CoTiO3 has a band gap of approximately 2.25 eV. MnO2 (β) is characterized by a band gap of around 0.26 eV. Another example is La5Cu6O4S7, with a band gap of 2.0 eV. Ag2WO4 possesses a band gap of 3.21 eV. CsTe2O6 is a semiconductor whose band gap is about 1.36 eV. LaRhO3 and ZrO2 have band gaps of 1.6 and 5.8 eV, respectively. Take the band gap of Sr3.00N0.97O0.050Bi1.060 to be 0.89 eV. Pb3O4 exhibits a band gap of around 2.14 eV. The accepted value for the band gap of ErMnO3 is 1.6 eV.